For UAsTe, the energy gap is zero. The energy gap of samarium sesquitelluride (0.7 eV) is narrower than that of Hg2TeBr3 (2.03 eV). Ge30P16Te8 exhibits an energy gap of 0.62 eV.